| Material | Eg (eV) |
|---|---|
| La2NiGe3 | 0 |
| Mo5Ge3 | 0 |
| AgInGeSe4 | 1.58 |
| Ga2GeSnSe6 | 1.98 |
| CaGe3 | 0 |
| ZnGeGaN3 | 3.03 |
| Ge2Y | 0 |
| Mg2Ge0.6Si0.4 | 0.75 |
| Mg2GeSe4 | 2.02 |
| Cu2EuGeSe4 | 1.74 |